| Crystal | Forbidden gap (eV) |
|---|---|
| MnZn(GeN₂)₂ | 2.6 |
| MnSiN₂ | 3.5 |
| Ca₅Bi₂(NH)₂ | 0.94 |
| BC₂N | 2.0 |
| Li₃GaN₂ | 4.15 |
| Ca₃N₂ | 1.55 |